Take the band gap of K2HC3N3O3 to be approximately 4.94 eV.

The valence and conduction bands of RuGe are separated by 0.15 eV.

Another example is NaGe3P3, with a band gap of 2.06 eV.

Eg(Cu2EuGeSe4) = 1.74 eV.